Band gap
- Al2SiO5: 9.4 eV
- ThAl3: 0 eV
- CuAl: 0 eV
- Ca5Al2Sb6: 0.5 eV
- CuAlCl4: 4.39 eV
- Al0.08In1.92Se3: 1.8 eV